PrB₂Rh₂C
Gap: 0 eV

YRh₃B
Gap: 0 eV